Bandgap
- iron(III) niobate: 2.05 eV
- Nb2SC: 0 eV
- copper niobate (CuNb2O6): 1.9 eV
- Nb6Sn5: 0 eV
- Nb0.6Ru0.4: 0 eV
- triniobium aluminide: 0 eV
- NbS2Cl2: 1.89 eV
- NbMo6S8: 0 eV
- Nb3Au: 0 eV
- NdCuO2: 3.14 eV